Table 4. Band gap of some solids
Material	Eg (eV)
Ba3N	0
Sr3.00N0.97O0.050Bi1.060	0.89
BaSi2O2N2	6.6
(NH4)2PtI6	1.36
Sn3N4	1.55
ZnGeGaN3	3.03